Values from experiment

composition & method & value [nm] \\
\hline
ZnO (P63mc): Peak wavelength of the broad sub-gap optical absorption band assigned to neutral oxygen vacancies & experiment & 409 \\
NiO (R-3m, film): Lattice parameter of the cubic rock-salt cell (not hexagonal axes) of undoped NiO, the reference for a series of films with 0.5 to 2 at.% Al & experiment & 0.417 \\
TiPd (Pm-3m, polycrystal, 823 K): Lattice constant a of the orthorhombic B19 (Pmma) martensite of TiPd at 823 K, just below its reverse transformation to the CsCl-type phase; this axis comes from a <101> face diagonal of the cubic cell (cubic a = 0.318 nm at 873 K) & experiment & 0.461 \\
Ga2O3 (C2/m): Approximate wavelength of the absorption edge for light polarised along c in beta-Ga2O3 grown with 0.20% Ca (relative to Ga) in the melt; no significant shift from the undoped crystal & experiment & 270 \\